Table 1. Band gap of some solids
Material	Eg (eV)
Ce6Si4S17	2.56
Y6Si2.5S14	2.4
Fe5SiB2	0
Ca0.999Eu0.001MgSi2O6	7.9
CaIrSi3	0
Ba3SiO	0.62